By experiment, one obtains for TiSb2 (I4/mcm, tetragonal CuAl2-type, 298 K) a unit cell of a = 6.649 Å, c = 5.798 Å.
By experiment, one obtains for CaHf0.9Sc0.1O3 (Pnma) a unit cell of a = 5.719 Å, b = 7.979 Å, c = 5.572 Å.
Measurements on YbPt3 (Pm-3m, powder) yield a unit cell of a = 4.035 Å.
Measurements on Lu0.6Sc0.4FeO3 (P63cm, hexagonal, polar P6_3cm) yield a unit cell of a = 5.879 Å, c = 11.695 Å.
Measurements on Sr0.95La0.05TiO3 (Pm-3m) yield a unit cell of a = 3.908 Å.
By experiment, one obtains for Ti1.5Nb0.5SC (P63/mmc, 300 K) a unit cell of a = 3.234 Å, c = 11.249 Å.
Measurements on TaS2 (P-3m1, powder) yield a unit cell of a = 3.367 Å, c = 5.902 Å.
By experiment, one obtains for Li2Mn3GaO8 (Fd-3m) a unit cell of a = 8.211 Å.